Nb3Bi
Band gap: 0 eV

Cs3Bi1.34Sb0.66Br9
Band gap: 2.49 eV